The conduction band of Th3As4 lies approximately 0.43 eV above its valence band. AlTh2 is a metal (E_g = 0 eV). How wide is the energy gap in ThSeO? It's about 1.65 eV. ThTeO has an energy gap of about 1.45 eV.